| Compound | Forbidden gap (eV) |
|---|---|
| BC2N | 2.0 |
| ThC | 0 |
| YC2 | 0 |
| Al5C3N | 2.2 |
| Zr2SeC | 0 |
| C3H7NO2S | 4.68 |